Measured properties

[lab-measured] AgGaSe2 (I-42d): elastic constant C66 = 24.7 GPa
[lab-measured] ZrSiO4 (I41/amd, 295 K): elastic constant C66 = 49 GPa
[lab-measured] NaAl(SiO3)2 (C2/c): elastic constant C66 = 94 GPa
[lab-measured] Co (P63/mmc): elastic constant C66 = 71 GPa
[lab-measured] KP(HO2)2 (I-42d, 295 K): elastic constant C66 = 6.4 GPa
[lab-measured] HoNi2B2C (I4/mmm, 77 K): elastic constant C66 = 151.5 GPa
[lab-measured] Si(NiO2)2 (Pnma, 293 K): elastic constant C66 = 71 GPa
[lab-measured] ZnP2 (P41212): elastic constant C66 = 52.08 GPa
[lab-measured] CsP(HO2)2 (P21/m): elastic constant C66 = 9.17 GPa
[lab-measured] MnCO3 (R-3c): elastic constant C66 = 66 GPa